[measured] PtS (P42/mmc, 1373 K): Solubility limit of Ni substituting for Pt in Pd-free PtS (cooperite) equilibrated at 1100 °C, as the maximum Ni content in atomic per cent (a phase-equilibrium limit, not a mixing enthalpy): value = 2.7 at.%
[measured] InSb (F-43m, film): Solid solubility limit of Pb in InSb films, as an order of magnitude (about 3e18 Pb atoms per cm3); Pb beyond this amount forms metallic inclusions: value = 0.02 at.%